| Compound | Eg (eV) |
|---|---|
| Cs3(Sb0.43Bi0.57)2Br9 | 2.11 |
| Cs2BiAgCl6 | 2.77 |
| CsEuCl3 | 2.91 |
| CsCe2CuSe4 | 1.55 |
| CsAgCdS2 | 2.42 |
| Cs2Cd3Te4 | 2.45 |